composition	unit cell (measured)
AsSeCl3F6 (P21/c)	19.31 Å³ per atom